LaCuSb2
Band gap: 0 eV

CsCuCe2S6
Band gap: 2.0 eV